Band gap
- YbFe2Al10: 0 eV
- cadmium thioaluminate: 4.2 eV
- copper aluminum sulfide: 3.5 eV
- Ta3Al: 0 eV
- Al1.04In0.96P2: 2.3 eV
- CuAl0.75Ga0.25O2: 3.17 eV
- Y2AlGe3: 0 eV
- Cu1.1Al0.9Se1.9: 2.61 eV
- Al2O3 (sapphire): 9.0 eV
- Al2Y: 0 eV